CsSnBr2.01Cl0.99 and Cs4PbI6 have bandgaps of 2.1 and 3.38 eV, respectively. The accepted value for the bandgap of CsHgNCl2O3 is 3.1 eV. The conduction band of CsZnGdTe3 lies about 2.12 eV above its valence band. CsNi2Se2 is a metal, with no bandgap. The valence and conduction bands of CsPbBr1.8Cl1.2 are separated by 2.53 eV. Going from Cs2PdBr6 to Cs3Bi1.6Sb0.4Br9, the bandgap rises from 1.6 eV to 2.52 eV. CsSnIBr2 is characterized by a bandgap of 1.65 eV. The valence and conduction bands of CsI are separated by around 6.2 eV.